## SiP2 (Pnma, film, orthorhombic layered, along c)
Lab-measured results
static permittivity: 8.1

## SnO (P4/nmm, film)
Lab-measured results
static permittivity: 18.8

## CoO (Fm-3m, rocksalt, paramagnetic, 300 K)
Lab-measured results
static permittivity: 14.2

## CuB2O4 (I-42d, ceramic, tetragonal, 293 K)
Lab-measured results
static permittivity: 5.3

## Ba4Sm9.333Ti18O54 (Pnma, ceramic, orthorhombic tungsten-bronze)
Lab-measured results
static permittivity: 80.26

## FeS2 (Pa-3)
Lab-measured results
static permittivity: 24.11

## CsBr (Pm-3m, 4.2 K)
Lab-measured results
static permittivity: 6.38

## Mg4Nb2O9 (P-3c1, powder)
Lab-measured results
static permittivity: 12.4

## CaO (Fm-3m)
Lab-measured results
static permittivity: 11.1

## Mg3(PO4)2 (P21/c, polycrystal, 96.51% dense)
Lab-measured results
static permittivity: 5.9

## TiO2 (P42/mnm, along c, 4 K)
Lab-measured results
static permittivity: 251

## TbFeO3 (Pnma, orthorhombic perovskite, along a, 300 K)
Lab-measured results
static permittivity: 20.5

## PbZrO3 (Pbam, polycrystal, 98% dense, 300 K)
Lab-measured results
static permittivity: 80

## BaV2O6 (C222, polycrystal)
Lab-measured results
static permittivity: 11.92

## SmScO3 (Pnma, orthorhombic perovskite, along b, 300 K)
Lab-measured results
static permittivity: 29

## CaNb2O6 (Pbcn, powder)
Lab-measured results
static permittivity: 18.1